SrPtGe₃
Forbidden gap: 0 eV

SrCu₂O₂
Forbidden gap: 3.3 eV

SrNb₂O₆
Forbidden gap: 4.18 eV

SrCdSnS₄
Forbidden gap: 2.05 eV